The band gap is 3.9 eV for Ba2WO5, 1.81 eV for barium zirconium sulfide (BaZrS3), 0 eV for BaPb3, 4.9 eV for BaYSi4N7, 5.9 eV for BaTeH2(OF2)2 and 0.79 eV for Ba3Sn0.87Bi2.13Se8.